| Compound | $E_g$ (eV) |
|---|---|
| Mg3As2 | 2.6 |
| As0.19P0.81 | 0.2 |
| CaPd2As2 | 0 |
| As0.41P0.59 | 0.19 |
| Ba2As2S4.8Se0.2 | 1.92 |
| K2Cr3As3 | 0 |